Na2Nb4O11 is a wide-gap material. Its band gap is 3.6 eV.

Another example is niobium pentaiodide, with a band gap of 1.0 eV.

What is the band gap of Nb3Sn2? It has none, as it is a metal.

Chromium orthoniobate (CrNbO4) ($E_g$ = 2.39 eV) is a semiconductor.

PMN (Pb3MgNb2O9) exhibits a band gap of 3.41 eV.

Nb3Te has a band gap of 0 eV. It is a metal.